For Al2Te3, the energy gap is 2.5 eV. For Cu9Al4, the energy gap is zero. Gd3Ga3Al2O12's energy gap is 5.96 eV. FeGa2.634Al0.366 exhibits an energy gap of approximately 0.4 eV. The energy gap of NbNi2Al is 0 eV, as it is metallic. MgAl is a metal (Eg = 0 eV).